MnF2 (P42/mnm, by neutron scattering) | measured | direction of the moments along c
CeRh6Ge4 (P-6m2, by magnetisation measurements, on a single crystal) | measured | direction of the moments in the basal plane
YVO3 (Pnma, at 10 K, by neutron diffraction, on a single crystal) | measured | direction of the moments along the 7.55 Å axis
MnTe (P63/mmc, by neutron diffraction) | measured | direction of the moments in the basal plane
DyAl3(BO3)4 (R32, the main component of canted moments, at 0.09 K, from magnetisation curves, on a single crystal) | measured | direction of the moments along c
GdCo2B2 (I4/mmm, of the Gd moments, at 4.1 K, by ¹⁵⁵Gd Mössbauer spectroscopy, for Gd) | measured | direction of the moments in the basal plane
CrSiTe3 (R-3, below 33.2 K, by neutron diffraction, on a single crystal) | measured | direction of the moments along c
NiF2 (P42/mnm) | measured | direction of the moments in the basal plane
Al8Fe4U (I4/mmm, of the Fe moments, at 4.2 K, by neutron diffraction, on a single crystal, for Fe) | measured | direction of the moments in the basal plane
USb2 (P4/nmm, at 125 K, by magnetostriction in high fields, on single crystals) | measured | direction of the moments along c
FeAs (Pnma, with the larger amplitude along the 3.3 Å axis, at 15 K, by polarised neutron diffraction, on a single crystal) | measured | direction of the moments perpendicular to the 6.03 Å axis
SrCr2As2 (I4/mmm, at 12 K, by neutron diffraction, on a polycrystal) | measured | direction of the moments along c
GdFe3(BO3)4 (P3121, below 9 K, by antiferromagnetic resonance, on a single crystal) | measured | direction of the moments along c
GdMnO3 (Pnma, of the Gd moments, with a smaller component perpendicular to it, at 1.6 K, by resonant magnetic x-ray scattering, on a single crystal, for Gd) | measured | direction of the moments along the 7.4 Å axis
CeRh3B2 (P6/mmm) | measured | direction of the moments in the basal plane
Gd (P63/mmc, at the lowest temperatures) | measured | direction of the moments 30° from c
NdCoGe (P4/nmm, of the Nd moments, by neutron diffraction, on a powder, for Nd) | measured | direction of the moments in the basal plane
Sr2MgReO6 (I4/m, at about 6 K, by resonant x-ray diffraction, on a single crystal) | measured | direction of the moments in the basal plane
DyCuAs2 (P4/nmm, at 4.2 K, by resonant x-ray scattering, on a single crystal) | measured | direction of the moments in the basal plane
CePd2Ge2 (I4/mmm, at 1.8 K) | measured | direction of the moments along [110]
SrFeO2 (P4/mmm, at 293 K, by neutron diffraction, on a powder) | measured | direction of the moments in the basal plane
As2PdO6 (P-31m, at 5 K, by neutron diffraction, on a powder) | measured | direction of the moments in the basal plane
Sm2Sn2O7 (Fd-3m, in an all-in-all-out pattern, at 0.075 K, by neutron diffraction, on a powder) | measured | direction of the moments along each site's local ⟨111⟩ axis
CeRhIn5 (P4/mmm, of the Ce moments, at 1.4 K, by neutron diffraction, on a single crystal, for Ce) | measured | direction of the moments in the basal plane
CuInTb (P-62m, at 1.5 K, by neutron diffraction) | measured | direction of the moments in the basal plane
Fe2B (I4/mcm, below 593 K, from magnetisation curves, on a single crystal) | measured | direction of the moments in the basal plane
USeO (P4/nmm, at 4.2 K) | measured | direction of the moments along c
USb (Fm-3m, in a triple-k structure) | measured | direction of the moments along local ⟨111⟩ directions
RhSnU (P-62m, by Mössbauer spectroscopy) | measured | direction of the moments along c
ZnMn2O4 (I41/amd, by neutron diffraction, on a single crystal) | measured | direction of the moments along c
Ca3Co2O6 (R-3c, at 2.2 K, by neutron diffraction, on a single crystal) | measured | direction of the moments along c
Gd(CuSi)2 (I4/mmm, of the Gd moments, in the domain with k = (1/2, 0, 1/2), for Gd) | measured | direction of the moments along b